Ca2BN2Cl
Bandgap: 3.99 eV

CaCd2P2
Bandgap: 1.58 eV